Going from CuSe₂Cl to K₂HgSnSe₄, the band gap rises from 1.45 eV to 2.01 eV.

Gd₂SnSe₅ exhibits a band gap of approximately 1.7 eV.

The accepted value for the band gap of YSeBO₂ is approximately 3.45 eV.

Germanium(IV) selenide is known to have a band gap of 2.5 eV.

Ga0.8In1.2Se3 (Eg = 2.19 eV) is a semiconductor.

Consider calcium selenide, which has a band gap of 3.85 eV.

Ga₂Se₃ (sphalerite) is characterized by a band gap of 1.98 eV.

Eg(TlSbP₂Se₆) = 1.68 eV.

K₂Ag₂SnSe₄ has a 1.8 eV band gap.